- C12H22O6Zn (P-1, 100 K): unit cell (experimental) 9.13 Å³ per atom